Reported measurements

composition, source, magnetic order
"CaCr2O4 (Pmmn, in a coplanar 120° helical pattern, on a single crystal)", measured, antiferromagnetic
"Sr2F2Fe2OS2 (I4/mmm, two-k, with (1/2, 0, 1/2) and (0, 1/2, 1/2), at 12 to 20 K, by neutron diffraction, on a powder)", measured, antiferromagnetic
"YbB4 (P4/mbm, down to 0.34 K)", measured, none
"TbB2C2 (P4/mbm, by neutron diffraction, on a single crystal, at low temperature)", measured, antiferromagnetic
"CsCoO2 (Cmce, with ferromagnetic Co–Co dimers antiparallel to their neighbours, at 300 K, by neutron powder diffraction)", measured, antiferromagnetic
"ErCrO4 (I41/amd, by neutron depolarisation, on a powder, at low temperature)", measured, ferromagnetic
C2CoTh (Amm2), measured, none
"Zn2VO(PO4)2 (I4cm, powder, tetragonal)", measured, antiferromagnetic
"Mn4Nd3Sn4 (Immm, by neutron diffraction, on a powder)", measured, antiferromagnetic
"MgCr2O4 (Fd-3m, k = (1/2, 1/2, 0) and (1, 0, 1/2), at 1.8 K, by neutron diffraction, on a single crystal)", measured, antiferromagnetic
"Sr2CuTeO6 (I4/m, in a Néel pattern, by neutron diffraction, at low temperature)", measured, antiferromagnetic
"Cs3CoBr5 (I4/mcm, from the specific heat)", measured, antiferromagnetic
"CeCrGe3 (P63/mmc, powder, hexagonal, face-sharing octahedra chains)", measured, ferromagnetic
"HoCrO4 (I41/amd, by neutron diffraction, at low temperature)", measured, ferromagnetic
"LaCoGe (P4/nmm, a Pauli paramagnet, by magnetic susceptibility, on a powder)", measured, none
"Ce2Pd2Pb (P4/mbm, at low temperature)", measured, antiferromagnetic
"Li3Ni2SbO6 (C2/m, with zigzag ferromagnetic chains in each honeycomb layer, at 1.5 K, by neutron diffraction, on a powder)", measured, antiferromagnetic
"EuRh3Ge7 (R-3c, by magnetisation and heat capacity, on a polycrystal, at low temperature)", measured, antiferromagnetic
"TiAu (Pmma, by neutron diffraction, on a polycrystal, at low temperature)", measured, antiferromagnetic
Am (P63/mmc), measured, none
"La2MnCoO6 (P21/c, collinear)", measured, ferromagnetic
"Co2MnAl (Fm-3m, at 2 K, by SQUID magnetometry, on a single crystal)", measured, ferromagnetic
"AgCrS2 (R3m, in double ferromagnetic stripes coupled antiferromagnetically, at 1.5 K, by neutron diffraction, on a powder)", measured, antiferromagnetic
"PrRh3B (Pm-3m, down to 2 K, by magnetic susceptibility and magnetisation, on a polycrystal)", measured, none
"ScCrO3 (Pnma, in a C-type pattern, at 1.5 K, on a powder)", measured, antiferromagnetic
"UBi2 (P4/nmm, with k = (0, 0, 0), by neutron diffraction, on a single crystal, at low temperature)", measured, antiferromagnetic
"Al2GdNi (Cmcm, of the Gd moments, by magnetic measurements, on a polycrystal, at low temperature, for Gd)", measured, ferromagnetic
"HoCoSi2 (Cmcm, of the Ho moments, by magnetic measurements, for Ho)", measured, antiferromagnetic
"CeIrGe3 (I4mm, powder, BaNiSn3-type tetragonal, 1.5 K)", measured, antiferromagnetic
"Tm3Cu4Sn4 (C2/m, with an incommensurate modulation on one of two Tm sites, at 1.5 K)", measured, antiferromagnetic
"Sr2CuWO6 (I4/m, of type 2, with k = (1/2, 0, 1/2), at 3.5 K, by neutron diffraction, on a powder)", measured, antiferromagnetic
"NaGdO2 (I41/amd, at low temperature)", measured, antiferromagnetic